Cs₂FeP₂Se₆
Bandgap: 2.02 eV

LuFeO₃
Bandgap: 2.06 eV

FeSe₂
Bandgap: 0.9 eV

YbFe₄Sb₁₂
Bandgap: 0 eV

Fe₂GeS₄
Bandgap: 1.36 eV

Fe0.17ZrSe2
Bandgap: 0.43 eV